Table 3. Gap of some solids
Material	E_g (eV)
Al1.04In0.96P2	2.3
UNi₂In	0
YbIn₅Co	0
In0.75Tl0.25	0